AgInSe₂ exhibits an energy gap of 1.23 eV.

AgInS₂ (chalcopyrite) is a semiconductor with an energy gap of 1.9 eV.

InI₃ (P21/c) possesses an energy gap of approximately 2.71 eV.

The energy gap in Ba₂GdInSe₅ amounts to 2.24 eV.

CeNiIn₄ is a metallic conductor, and has no energy gap.

Zn₅In₂S₈ exhibits an energy gap of 2.84 eV.

Ga0.75In0.25Sb (Eg = 0.5 eV) is a semiconductor.

The energy gap of Ba₅In₄Bi₅ is 0 eV, as it is metallic.

In₂Ge₂O₇ (Eg = 4.43 eV) is a wide-gap material.

Mg₂In is a metal, with no energy gap.